What is the bandgap of NbMo₆S₈? It has none, as it is a metal.

The accepted value for the bandgap of CuPb₁₃Sb₇S₂₄ is around 1.44 eV.

RbGaGeS₄ is a wide-gap material. Its bandgap is 3.26 eV.

Ba₂AlSbS₅ exhibits a bandgap of 2.57 eV.